Values from experiment

formula & method & unit cell \\
\hline
Sr3Sb4S9 (Pna21) & experiment & a = 16.58 Å, b = 24 Å, c = 4.09 Å, 25.4 Å³ per atom \\
PbSe0.262S0.738 (Fm-3m) & experiment & a = 5.98 Å \\
C7H7Br (P21, 150 K) & experiment & a = 4.59 Å, b = 7.74 Å, c = 9.51 Å \\
C25H28F2N2S (P-1, 293 K) & experiment & 9.9 Å³ per atom \\